Values from experiment

formula	value (lab-measured) [x 10^-4]
SiC (P63mc, 4-layer polytype, 1373 K): relative lattice contraction of 4H-SiC with 2e19 N donors per cm3 against 6e14 per cm3, at 1100 °C (at room temperature the lattice constants are almost identical)	1.7